MoH2Te2O8 exhibits a band gap of 3.39 eV. Tl2Mn2O7 exhibits a band gap of about 1.6 eV. ThO2 is characterized by a band gap of about 5.75 eV. What is the band gap of Sr2TiO3F2? It is 3.36 eV. Ba2PbO4 is known to have a band gap of about 1.7 eV. MgO is an insulator whose band gap is about 7.8 eV.